Gap
- Cu₃AsS₃: 1.0 eV
- gallium(III) sulfide: 2.84 eV
- KAgTeS₃: 2.4 eV
- Ce₄Si₃S₁₂: 2.38 eV
- zirconium monosulfide: 0 eV
- Na₂ZnSn₂S₆: 2.71 eV
- antimony sulfide bromide (SbSBr): 2.22 eV
- InSb₂S₄Cl: 1.8 eV
- Ag1.5Cu1.5PS4: 2.37 eV
- Ba₅In₄Te₄S₇: 2.13 eV